PbSbO2Br (E_g = 2.67 eV) is a semiconductor.

Ba2La2Zn(WO6)2 has a bandgap of 3.75 eV.

Lithium platinate (Li2PtO3) exhibits a bandgap of 2.3 eV.

What is the bandgap of Ga1.4In0.6O3? It is 3.98 eV.

It takes around 2.07 eV to lift an electron across the bandgap of holmium orthoferrite.

Another example is magnesium monoxide, with a bandgap of about 7.8 eV.

Take the bandgap of Cs2LiVO4 to be 3.7 eV.

For CsOs2O6, the bandgap is zero.

The bandgap is 2.8 eV in indium sesquioxide (In2O3), against 0.62 eV in distrontium iridium tetroxide.